Table 5. Bandgap of some solids
Material	E_g (eV)
Ti4AlN3	0
NiTi	0
bismuth tetratitanate	3.24
zinc metatitanate	3.1
Ti0.99Cu0.01O2	3.08
Ti2InN	0
Fe10Ti10O35	2.5
YTiO3	1.0
TiSnO3	1.82
TiO2 (rutile)	3.0